It takes 1.3 eV to lift an electron across the band gap of NaSbSe2.

The band gap in GST (Ge2Sb2Te5) amounts to 0.5 eV.

K2SbF2Cl3 is characterized by a band gap of about 4.01 eV.

What is the band gap of Sb4Cl2O5? It is around 3.4 eV.

Caesium antimony iodide (Cs3Sb2I9) possesses a band gap of approximately 2.04 eV.

For Y2InSbO7, the band gap is about 2.62 eV.

With a band gap of 1.16 eV, Ge38Sb8I8 is a semiconductor.

Strontium pyroantimonate (Sr2Sb2O7) (Eg = 4.0 eV) is a wide-gap material.

U3Sb4Co3 has no band gap: it is a metal.

Gallium(III) antimonide (GaSb) is a semiconductor with a band gap of 0.7 eV.